NbO2 has a 0.88 eV band gap.

The accepted value for the band gap of WO2Cl2 is about 2.8 eV.